The valence and conduction bands of Ba3SiSe5 are separated by about 2.58 eV. Cu2.03Zn1.04Ge0.66Si0.31Se4 is a semiconductor. Its band gap is 1.47 eV.